The band gap is 3.9 eV for ZnBaOS, 3.2 eV for barium copper sulfur fluoride, 5.25 eV for Ba3Si6O12N2, 1.7 eV for BaNbO2N, 3.85 eV for BaLa4Ti4O15, 9.5 eV for barium magnesium fluoride (BaMgF4), 0 eV for elemental barium (Ba), 2.21 eV for Ba2Cd2Cu2S5, 3.3 eV for barium bismuth niobate (BaBi2Nb2O9) and 4.46 eV for Ba2GdSbO6.